Forbidden gap
- LiAsSe2: 1.06 eV
- SnSe0.87S0.1I0.03: 0.93 eV
- ZnSc2Se4: 1.35 eV
- Rb4GeP4Se12: 2.0 eV
- Gd4Ti(SeO)4: 0.38 eV
- La3LuSe6: 1.26 eV